Values from experiment

- B (R-3m): unit cell (lab-measured) a = 10.95 Å, c = 23.9 Å, 7.9 Å³ per atom
- La2GeI2 (P-3m1): unit cell (lab-measured) a = 4.45 Å, c = 10.87 Å, 37.3 Å³ per atom
- AlCr3B4 (Pmmm): unit cell (lab-measured) a = 2.96 Å, b = 2.98 Å, c = 8.01 Å, 8.8 Å³ per atom
- HgS (P3221): unit cell (lab-measured) a = 4.14 Å, c = 9.5 Å, 23.5 Å³ per atom
- LiCo6Ge6 (P6/mmm): unit cell (lab-measured) a = 5.05 Å, c = 7.73 Å, 13.1 Å³ per atom
- C16H8Cl4GaI4S4Se8 (Ibam, 293 K): unit cell (lab-measured) a = 7.34 Å, b = 35.85 Å, c = 13.58 Å
- P3N5 (Imm2, powder): unit cell (lab-measured) b = 12.87 Å
- Na1.2Y0.1Nb0.9Cl6 (P21/c): unit cell (lab-measured) a = 6.41 Å, b = 6.91 Å, c = 19.16 Å
- Bi4Br4 (C2/m, base-centered monoclinic): unit cell (lab-measured) a = 13.06 Å, b = 4.34 Å, c = 20.06 Å
- La2NiPtO6 (P21/c, powder): unit cell (lab-measured) a = 5.57 Å, b = 5.63 Å
- K6NbAs3O (P213, 293 K): unit cell (lab-measured) a = 11.04 Å, 30.6 Å³ per atom
- MgAg (Pm-3m): unit cell (lab-measured) a = 3.28 Å, 17.6 Å³ per atom